- FeCo2Si (Fm-3m, powder): Distance from a Cr atom on the Fe site to its 8 nearest Co neighbours in Co2Fe0.9Cr0.1Si (10% of the Fe replaced by Cr); the Fe-Co distance in the same sample is 2.42 A: value (experimental) 2.45 A
- CaIrO3 (Cmcm, powder): Lattice constant a (Cmcm) under 9.72 GPa at room temperature, down from 3.14341 Å at zero pressure: value (experimental) 3.1011 A
- AlF3 (R-3c, powder, 295 K): Hexagonal lattice constant a when compressed to 18.3 GPa (4.9295 Å at zero pressure): value (experimental) 4.379 A
- MoO3 (Pnma): Lattice constant c (the inclined stacking axis, one double layer per cell) of the metastable high-pressure P21/m phase MoO3-II; the stacking axis of ordinary Pnma alpha-MoO3, normal to the layers and spanning two double layers, is 13.86 A: value (experimental) 7.095 A
- PbO (Pbcm, powder): Lattice constant c (layer repeat) of PbO in the tetragonal P4/nmm structure (litharge). The layer repeat of the Pbcm form (massicot) is a = 5.893 A: value (experimental) 5.023 A
- CaO (Fm-3m, powder, 295 K): Cd-O nearest-neighbour bond length around Cd in rocksalt CaO with 10% of the Ca replaced by Cd, at room temperature (shorter than half the lattice constant): value (experimental) 2.386 A
- W (Pm-3n, film): Cubic lattice constant of W in the bcc (alpha) phase, 2 atoms per cell, in place of the A15 (Pm-3n, beta) phase, 8 atoms per cell, for which the same study measured 5.05 to 5.08 A: value (experimental) 3.1728 A
- InN (P63mc, film): Mean In-In second-neighbour distance in pure wurtzite InN, the Ga-free reference of an In1-xGaxN series (uncertainty 0.01 A): value (experimental) 3.52 A
- GeTe (R3m, powder, 295 K): In-plane lattice constant of the doubled hexagonal cell (twice the standard a) at room temperature with 50% of Ge replaced by Sn, up from 8.332 Å in undoped GeTe: value (experimental) 8.654 A
- LaSi2 (I41/amd, 120 K): Length of the shorter (Ga/Si)-(Ga/Si) bond, along c, averaged over the mixed site, in ThSi2-type LaSi2 with 42% of the Si replaced by Ga (LaGa0.84Si1.16), at 120 K: value (experimental) 2.393 A
- TiO2 (P21/c, powder): Lattice constant c of baddeleyite-type (P21/c) TiO2 with half of the Ti replaced by Zr, under a pressure of 14.2 GPa at room temperature (not a zero-pressure value): value (experimental) 5.075 A
- Au (Fm-3m, 295 K): Cubic lattice constant of fcc gold compressed to a hydrostatic pressure of 5.5 GPa (ruby gauge, helium medium, room temperature), down from 4.078 Å at 0.2 GPa: value (experimental) 4.038 A